Band gap
- barium orthoplumbate (Ba2PbO4): 1.7 eV
- DyOBr: 5.41 eV